AgIn₅Se₈ exhibits a band gap of 1.1 eV. Cs₂ZnGe₃Se₈ is a semiconductor whose band gap is approximately 2.31 eV. Sr0.25Pb1.75GeSe4 exhibits a band gap of approximately 1.45 eV. For Ba2As1.25Bi0.75Se5, the band gap is 1.37 eV.